InMg3 is a metallic conductor, and has no bandgap. Another example is CuIn5Se8, with a bandgap of 1.32 eV. The bandgap in In8S2.82Te12.18 amounts to approximately 1.12 eV. The accepted value for the bandgap of CuGa0.75In0.25Se2 is 1.46 eV. How wide is the bandgap in InI3 (P21/c)? It's approximately 2.71 eV. With a bandgap of about 1.4 eV, zinc indium telluride is a semiconductor.